LaYbS₃
Forbidden gap: 1.6 eV

YbInCu₄
Forbidden gap: 0 eV

ytterbium(II) sulfide (YbS)
Forbidden gap: 1.0 eV

NaYbS₂
Forbidden gap: 2.7 eV